MgTi₂(PO₅)₂
Band gap: 3.37 eV

HfRuP
Band gap: 0 eV